Laboratory data

Bi(BO2)3 (C2) by measurement -> band gap 4.55 eV
ZnSnSb2 (I-42d) by measurement -> band gap 0.4 eV